The bandgap is 1.0 eV for Li3Sb (hexagonal), 3.27 eV for Rb7Sb3Cl16, 0.24 eV for Bi1.5Sb0.5Te1.7Se1.3, 1.16 eV for Al0.4Ga0.6Sb, 0 eV for BaPt2Sb2 and 1.35 eV for InSb2Se4Br.